Experiment gives Sr2CoWO6 (P21/c, powder, 2 K) a unit cell of b = 5.59 Å. Experiments find that AlH3O3 (P21/c) has a unit cell of 7.4 Å³ per atom. Experiment gives ZrHg3(SeCl3)2 (P21/c) a unit cell of b = 7.5 Å. Experiment gives C24H20BRb (I-42m, 153 K) a unit cell of a = 11.16 Å, c = 8.05 Å, 10.9 Å³ per atom. Experiments find that H2RuC3Cl2O4 (P21/c) has a unit cell of 15.9 Å³ per atom. Experiments find that TlSbTe2 (R-3m) has a unit cell of a = 4.42 Å, c = 23.3 Å, 32.9 Å³ per atom. Experiment gives BiFeO3 (R3c, rhombohedrally distorted perovskite, hexagonal setting, 300 K) a unit cell of a = 5.57 Å, c = 13.87 Å. Experiments find that Ga3Pb5F19 (I4cm, 298 K) has a unit cell of a = 14.34 Å, c = 7.43 Å, 14.2 Å³ per atom. Experiment gives Al67Cu11.5W21.5 (I4/mmm) a unit cell of a = 3.73 Å, c = 8.38 Å. Experiments find that Y3Sb4Au3 (I-43d) has a unit cell of a = 9.82 Å, 23.7 Å³ per atom. Experiment gives Mn2V2O7 (C2/m) a unit cell of 12.9 Å³ per atom. Experiments find that BeTl2F4 (Pnma, 300 K) has a unit cell of a = 7.72 Å, b = 5.9 Å, c = 10.45 Å, 17.0 Å³ per atom. Experiment gives Mo2Ti2AlC3 (P63/mmc, powder) a unit cell of a = 3.02 Å, c = 23.54 Å. Experiment gives CsBe4Al4B12O28 (P-43m) a unit cell of a = 7.32 Å, 8.0 Å³ per atom. Experiments find that TaS2 (P63/mmc, powder) has a unit cell of a = 3.32 Å, c = 12.11 Å. Experiment gives C10H8I3N2Sb (P-1, 100 K) a unit cell of 15.1 Å³ per atom.